CuSe₃Br exhibits a gap of around 2.0 eV.

It takes about 1.32 eV to lift an electron across the gap of Ba₃In₂Cu₂Se₂O₅.

CuAlBr₂Cl₂ possesses a gap of approximately 4.39 eV.

The conduction band of copper aluminium ditelluride lies approximately 2.06 eV above its valence band.

Cu₃SbSe₄ exhibits a gap of 0.31 eV.

BiCu is a metallic conductor, and has no gap.